Band gap
- BaCuTeF: 2.3 eV
- Cd5Te4Se: 1.43 eV
- RbCuTeS3: 1.95 eV
- ZnS0.5Te0.5: 2.36 eV
- AgTe: 0.73 eV
- Cd0.2595Hg0.7405Te: 0.16 eV
- Mg3Pb3TeP2O14: 4.96 eV
- Bi2Te2S: 0.22 eV
- AgInTe2: 0.96 eV
- CdGa4Sb4Te: 0.8 eV